Table 8. Band gap of some solids
Material	Eg (eV)
Ga0.75In0.25Sb	0.5
In1.2Ga0.8HgSe4	1.79
InCuSeS	1.2
La4InSbS9	2.07
BaIn2Se4	2.62
In0.99Ga0.01As	0.41